Measured properties

As measured, Ho2O3 (Ia-3, polycrystal) is found to have a Young's modulus of 169 GPa.

GaP (P63mc, nanostructure, along c) was studied experimentally, and its Young's modulus equals 157 GPa.

As measured, Ti0.974Sn0.021Mo0.005 (P63/mmc, hexagonal alpha' martensite, 300 K) is found to have a Young's modulus of 124 GPa.